{"formula": "HfZrB4 (P6/mmm, 98% dense)", "source": "measured", "Young's modulus [GPa]": 528.2}
{"formula": "Sc2O3 (Ia-3)", "source": "measured", "Young's modulus [GPa]": 227.6}
{"formula": "C0.9975B0.0025 (Fd-3m, doped, diamond)", "source": "measured", "Young's modulus [GPa]": 1108}
{"formula": "Ti6AlSiC4 (P63/mmc, 300 K)", "source": "measured", "Young's modulus [GPa]": 322}